Values from experiment

Measurements on LaHo2NbO7 (Cmcm, 96.8% dense) yield a Young's modulus of 184.1 GPa.

By experiment, one obtains for Pt (Fm-3m) a Young's modulus of 169 GPa.

By experiment, one obtains for Ti0.76V0.24C (Fm-3m) a Young's modulus of 477 GPa.

Measurements on TiZr4CN4 (Fm-3m) yield a Young's modulus of 430 GPa.

Measurements on Ti3SiC2 (P63/mmc, polycrystal) yield a Young's modulus of 339 GPa.

Measurements on Pt0.779Rh0.221 (Fm-3m) yield a Young's modulus of 196.5 GPa.

By experiment, one obtains for Mn2AlB2 (Cmmm, with 9 to 12 vol% of impurity phases, at 300 K, by resonant ultrasound spectroscopy, on a polycrystal) a Young's modulus of 243 GPa.

Measurements on Ti (P6/mmm, polycrystal) yield a Young's modulus of 152 GPa.

Measurements on Ni3.04Al0.88Ta0.08 (Pm-3m, 5 K) yield a Young's modulus of 216 GPa.

Measurements on SiO2 (P42/mnm) yield a Young's modulus of 536.2 GPa.

By experiment, one obtains for Zr0.942Y0.058O1.971 (P42/nmc) a Young's modulus of 210 GPa.

By experiment, one obtains for HfTaC1.88 (Fm-3m, 95.7% dense) a Young's modulus of 549 GPa.